## PtCoO2 (R-3m, delafossite)
Experimental results
unit cell: a = 2.82 Å, c = 17.8 Å